Measured properties

| compound | value [GPa], lab-measured |
|---|---|
| EuNi2Ge2 (I4/mmm): Applied pressure (compression in a diamond anvil cell, not uniaxial stress) at which the antiferromagnetic order of EuNi2Ge2 suddenly disappears, about 2 GPa, consistent with a first-order Eu valence transition; the antiferromagnetic transition was followed up to 1.5 GPa | 2 |
| AlN (Fm-3m, powder): Pressure at which wurtzite AlN begins to turn into rocksalt AlN on compression at room temperature (1993 study, complete near 20 GPa); a kinetic barrier puts this onset above the equilibrium pressure | 14 |
| SiC (F-43m, 6-layer polytype, powder, 1763 K): Pressure at which rocksalt SiC formed from zinc-blende SiC under laser heating to about 1763 K (forward transition, kinetically hindered) | 62.4 |
| MnPSe3 (R-3): Critical pressure (compression positive) at which semiconducting R-3 MnPSe3 transforms to a metallic phase with zigzag chains of Mn atoms, simultaneously with the Mn spin-state crossover | 25 |
| Fe2O3 (R-3c, corundum to high-pressure low-spin phase): onset of structural and high-spin to low-spin transition on compression | 50 |
| RbC8 (Fddd): Hydrostatic pressure up to which RbC8 was seen to stay stage 1, with no staging transition (a lower bound on any such transition, not a transition pressure) | 1 |
| Pb (Fm-3m, 295 K): Pressure at which bcc lead begins to revert to hcp lead (both high-pressure forms of fcc lead) on decompression at room temperature | 107 |
| Mg (P63/mmc, powder, 300 K): Pressure at which bcc Mg starts to revert to hcp Mg on decompression from 78 GPa at room temperature (±1.3 GPa); the sample is wholly hcp only below 36 GPa | 44.9 |
| Zr (P63/mmc, polycrystal): Hydrostatic pressure at which the hcp (alpha) to omega transition of annealed Zr begins on loading (complete at about 10.9 GPa, not reversed on release; an onset, not the equilibrium pressure) | 5.9 |
| BaSnO3 (Pm-3m, powder, 295 K): Zero-pressure bulk modulus B0 = -V dP/dV of cubic BaSnO3, from the fall of its cell volume under hydrostatic pressure up to about 49 GPa at room temperature (third-order Birch-Murnaghan fit with B0' = 5.4 and V0 = 69.62 A^3) | 176 |
| RbBr (Fm-3m, powder, 300 K): Isothermal bulk modulus of RbBr after the change from rocksalt to the CsCl-type structure, at zero pressure and 300 K, from an equation-of-state fit to measured volumes with K' = 5.28 | 16.28 |
| Al (Fm-3m, polycrystal, 295 K): Pressure at which hcp Al first appears on static compression of fcc Al at room temperature (±5 GPa; fcc is gone by about 280 GPa) | 220 |
| Fe (Im-3m, 300 K): Elastic constant C33 of iron after the change from bcc to hcp (epsilon), under 24 GPa of pressure at 300 K; the value for the hcp phase itself, not a difference | 588 |
| BiInO3 (Pna21, powder, polar orthorhombic perovskite Pbn21): Pbn21 to Pbnm, first order | 1.5 |
| MgTe (P63mc, powder): Zero-pressure bulk modulus of MgTe in the NiAs-type structure, formed from wurtzite under pressure; the modulus itself (uncertainty 5.4 GPa), not a difference | 60.6 |
| NbFe2 (P63/mmc): Hydrostatic (not biaxial) pressure at which the modulated (spin-density-wave) magnetic order vanishes in nearly stoichiometric NbFe2. Compression weakens the order; the value is a linear extrapolation to zero of its critical field, measured between 0.54 and 1.75 GPa | 4.2 |
| PbSe (Fm-3m, rocksalt, 300 K): rocksalt to high-pressure structure, on compression | 5.1 |
| Cd(CN)2 (Pn-3m, powder, cubic phase I to phase II, 300 K): first-order transition I to II on compression | 0.14 |
| P (Cmce): Approximate hydrostatic pressure at which the band gap of bulk black phosphorus closes (semiconductor to semimetal), from the linear redshift of its infrared absorption edge | 1.8 |
| CaMg(CO3)2 (R-3, 295 K): Approximate pressure at which cation-ordered rhombohedral dolomite transforms to the high-pressure polymorph dolomite-II on compression at room temperature | 14 |
| Se (P3221, powder): Pressure at which compressed trigonal selenium becomes base-centred monoclinic Se-III (assigned C2/m), by X-ray diffraction on rising pressure; it is reached through an intermediate phase, Se-II, that forms at 14 GPa | 23 |
| La(FeP3)4 (Im-3, powder): Volume stiffness of LaFe4P12 under hydrostatic (not uniaxial) compression: bulk modulus B0 = -V dP/dV from a Birch fit of cell volume against pressure; positive means the cell shrinks under pressure | 150 |
| SiO2 (P42/mnm): Bulk modulus of the SiO6 octahedron in stishovite, from a Birch-Murnaghan fit to the octahedron's volume between 0 and 15 GPa | 342 |
| HgS (P3221, powder): Zero-pressure bulk modulus K0 of cinnabar, -V dP/dV, from an equation-of-state fit to the shrinking of its cell volume under pressure, with K' fixed at 4 (uncertainty 4 GPa) | 37 |
| TiSi2 (Fddd, powder): Pressure up to which TiSi2 keeps its C54 structure at ambient temperature (approximate top of the measured range; no phase transition seen, so a lower bound on any transition pressure) | 52 |
| CsPb2Cl5 (I4/mcm, powder): Zero-pressure bulk modulus B0 = -V dP/dV (uncertainty 4 GPa), from one third-order Birch-Murnaghan fit of cell volume against pressure over the whole tetragonal range, to about 4.7 GPa (assigned I4/mcm to 1.27 GPa and I4/m above) | 14 |
| Mg3Sb2 (P-3m1, powder, trigonal CaAl2Si2-type to monoclinic C2/m, 300 K): P-3m1 to C2/m, onset on compression | 7.8 |
| Mg2Si (Fm-3m, 295 K): Pressure at which cubic antifluorite Mg2Si (Fm-3m) transforms to the orthorhombic anti-cotunnite phase (Pnma) on compression at room temperature; first order and reversible | 7.5 |
| FeCr2O4 (Fd-3m, powder, cubic spinel to tetragonal, 300 K): cubic to tetragonal on compression | 12 |
| CaO (Fm-3m, powder, 295 K): Pressure of the transition of CaO from the rock-salt (B1) to the CsCl-type (B2) structure at 295 K (the transition shows hysteresis; on compression it was seen at about 61-63 GPa) | 58.8 |
| CoNb3S6 (P6322, Co-intercalated 2H-NbS2, hexagonal, 10 K): disappearance of antiferromagnetic order at 10 K | 1.7 |
| WO3 (P21/c): Pressure at which, on compression, corner-sharing monoclinic WO3-II (P21/c) transforms to the seven-coordinated, corner- and edge-sharing WO3-III (also P21/c), with a volume change of about 6% | 27 |